For ruthenium disulfide, the band gap is 1.3 eV.

RuSi0.5Ge0.5 has a 0.2 eV band gap.

What is the band gap of Cr5Ru3? It has none, as it is a metal.

Rh3Bi14 is a metal, with no band gap.

The band gap of Ce7Rh3 is 0 eV, as it is metallic.

LaRh2 is a metal, with no band gap.